Reported measurements

As measured, Th2SbN2 (I4/mmm) is found to have a unit cell of a = 4.049 Å, c = 13.57 Å, 22.25 Å³ per atom.
NaCr2InH4O10 (C2/m, 293 K) was studied experimentally, and its unit cell equals 11.40 Å³ per atom.
TmSb (Fm-3m) was studied experimentally, and its unit cell equals a = 6.083 Å, 28.14 Å³ per atom.
HoSF (P4/nmm, 293 K) was studied experimentally, and its unit cell equals a = 3.765 Å, c = 6.819 Å.
As measured, LiCe9Mo16O35 (C2/m, 293 K) is found to have a unit cell of 12.43 Å³ per atom.
As measured, NaLiZrSi6O15 (Cmce) is found to have a unit cell of a = 14.33 Å, b = 17.354 Å, c = 10.164 Å, 13.16 Å³ per atom.
As measured, Pd2.928Au0.192Sn0.880 (Pm-3m) is found to have a unit cell of a = 3.977 Å.
As measured, S (P2/c) is found to have a unit cell of 25.72 Å³ per atom.
EuC2(SN)2 (C2/c) was studied experimentally, and its unit cell equals a = 9.793 Å, b = 6.608 Å, c = 8.157 Å.
Be3N2 (P63/mmc) was studied experimentally, and its unit cell equals a = 2.841 Å, c = 9.693 Å.
As measured, Pd0.6Ag0.4 (Fm-3m) is found to have a unit cell of a = 3.956 Å.
As measured, C21H35NS2 (P-1, 200 K) is found to have a unit cell of 8.93 Å³ per atom.
As measured, HgBr2 (Cmc21) is found to have a unit cell of a = 4.67 Å, b = 6.85 Å, c = 12.45 Å, 33.19 Å³ per atom.
As measured, YMn0.97Fe0.03O3 (P63cm, doped, hexagonal) is found to have a unit cell of a = 6.144 Å, c = 11.372 Å.
As measured, NaSb3F10 (P63) is found to have a unit cell of a = 8.285 Å, c = 7.6 Å, 16.14 Å³ per atom.
As measured, LiClO4 (Pnma) is found to have a unit cell of a = 8.657 Å, b = 6.913 Å, c = 4.832 Å, 12.05 Å³ per atom.